Some typical values of the band gap are 4.91 eV for CaAlSiN3, 2.3 eV for Al0.9In1.1Se3, 0 eV for AlLa3 and 4.39 eV for CuAlBr4.